Task: give the experimental result for Rh0.978Ru0.026Pt0.006Ni0.006As (Pnma).
Answer: unit cell a = 5.7 Å, b = 3.59 Å, c = 6 Å